The bandgap is 1.92 eV for Ba2Hf0.96Zr1.04S6, 1.73 eV for HfS1.66Se0.34, 3.17 eV for Na2In2GeS6, 1.88 eV for BaHf0.45Zr0.55S3, 2.87 eV for Li2ZnSnS4 and 1.87 eV for BaHf0.057Zr0.943S3.